YbPd₂Si₂
Gap: 0 eV

SrPd₂Bi₂
Gap: 0 eV

SrPd₂Sb₂
Gap: 0 eV

EuPd₂Sb₂
Gap: 0 eV

Pd₂Se
Gap: 0 eV

PdTe
Gap: 0 eV